Tb4GaSbS9 possesses a band gap of around 2.44 eV.

The band gap of RuSbTe (0.5 eV) is narrower than that of Ba2Sb2O2S3 (2.78 eV).

Ruthenium diantimonide (RuSb2) (Eg = 0.3 eV) is a narrow-gap material.